The bandgap in LaNbO4 amounts to 4.35 eV. NbPRh is metallic, so its bandgap is 0 eV. NbN0.8 has a bandgap of 0 eV. It is a metal. The bandgap in NbBr5 amounts to approximately 2.0 eV.